Table 7. Bandgap of some solids
Material	E_g (eV)
Bi2O3 (α)	2.85
BiI0.3Br0.7	0.2
Cs2KBiCl6	3.35
Bi2Mo2O9	3.1